[lab-measured] Mo3Al2C (P4132, beta-Mn (A13) type, cubic): unit cell = a = 6.867 Å
[lab-measured] PrCrGe3 (P63/mmc, 295 K): unit cell = a = 6.142 Å, c = 5.704 Å
[lab-measured] Co(PdTe)2 (Ibam, 295 K): unit cell = a = 6.305 Å, b = 11.1 Å, c = 5.234 Å
[lab-measured] In1.72As0.26S3 (P-3m1): unit cell = a = 3.806 Å, c = 9.044 Å
[lab-measured] RbCeTeSe (R-3m, alpha-NaFeO2 type delafossite, 300 K): unit cell = a = 4.518 Å, c = 24.63 Å
[lab-measured] AgSb2F12 (P-1): unit cell = a = 5.224 Å, b = 5.467 Å, c = 8.779 Å
[lab-measured] Tb11Ni4In9 (Cmmm, polycrystal): unit cell = c = 3.628 Å
[lab-measured] La3Ni4Si2 (C2/c, powder, monoclinic, Ce3Ni4Si2 type, C2/c setting, 300 K): unit cell = a = 15.825 Å, b = 6.003 Å, c = 7.501 Å
[lab-measured] MoSe2 (R3m, 3-layer polytype, powder): unit cell = a = 3.292 Å, c = 19.392 Å
[lab-measured] ErV2Al20 (Fd-3m, powder, CeCr2Al20-type cubic, 293 K): unit cell = a = 14.518 Å
[lab-measured] AgCoO2.06 (P63/mmc, 293 K): unit cell = a = 2.871 Å, c = 12.222 Å
[lab-measured] SrDy2O4 (Pnma, powder, orthorhombic, Pnam, Pnam setting, 0.1 K): unit cell = a = 10.077 Å, b = 11.912 Å, c = 3.424 Å
[lab-measured] CrPbO4 (P21/c): unit cell = 14.62 Å³ per atom
[lab-measured] EuH2C2O6 (Amm2, 101 K): unit cell = a = 4.807 Å, b = 15.195 Å, c = 7.894 Å, 13.10 Å³ per atom
[lab-measured] V2Zn3O8 (Cmce): unit cell = a = 6.088 Å, b = 11.489 Å, c = 8.28 Å
[lab-measured] AgPb26SbTe28 (Fm-3m, NaCl-type (rock salt), Ag/Sb/Pb disordered on cation site): unit cell = a = 6.443 Å
[lab-measured] Na3As7 (P21/c, 293 K): unit cell = 27.23 Å³ per atom
[lab-measured] AgC2N4H3 (C2/c, 298 K): unit cell = 10.51 Å³ per atom
[lab-measured] VC0.50N0.50 (Fm-3m): unit cell = a = 4.148 Å
[lab-measured] Yb2Mn2O7 (Fd-3m, powder, 295 K): unit cell = a = 9.838 Å
[lab-measured] LiH4C3O2 (P-1, 120 K): unit cell = 9.01 Å³ per atom
[lab-measured] Rb2AgNbS4 (Fddd): unit cell = b = 13.57 Å
[lab-measured] C13H12N2O2 (P-1, 298 K): unit cell = a = 6.737 Å, b = 9.515 Å, c = 10.495 Å
[lab-measured] Al2Cu0.02Zn0.98O4 (Fd-3m, nanostructure): unit cell = a = 8.08 Å